What is the band gap of Mg3Sb1.4Bi0.6? It is 0.27 eV.

$E_g$(Mg₃Al₂Si₃O₁₂) = 8.7 eV.